Na8Mn2(Ge2Se6)2 exhibits a band gap of approximately 1.95 eV. Pb0.975Na0.025Se0.5S0.25Te0.25 has a band gap of 0.28 eV. Na4SnSe4 is a semiconductor. Its band gap is around 2.17 eV. What is the band gap of NaTaO3? It is about 4.0 eV. How wide is the band gap in Na3InP2? It's 1.37 eV. With a band gap of 2.7 eV, NaYbS2 is a semiconductor. What is the band gap of NaNbO3? It is approximately 3.4 eV. Cs2NaInCl6 has a 4.9 eV band gap. Hg2Na is metallic, so its band gap is 0 eV. Na8Sn2(Ge2S6)2 has a band gap of about 2.06 eV.